Table 5. Bandgap of some solids
Material	$E_g$ (eV)
Ca₂Si	0.9
Co₂Si	0
FeSi	0.06
Si₄Al₂O₂N₆	6.2
ThIrSi	0
CdSiO₃	5.1